BiOBr0.125I0.875 is a semiconductor with a band gap of around 1.75 eV.

BiSI exhibits a band gap of around 1.63 eV.